Band gap
- cadmium chromium sulfide: 1.6 eV
- silver chromite (AgCrO2): 1.68 eV
- gadolinium chromite: 3.21 eV
- Ba2Cr4GeSe10: 0.64 eV
- Rb2Cr3As3: 0 eV
- Cr5B3: 0 eV
- thulium chromite (TmCrO3): 3.29 eV
- chromium monosilicide (CrSi): 0 eV
- chromium sesquioxide (Cr2O3): 3.4 eV
- praseodymium orthochromite: 3.2 eV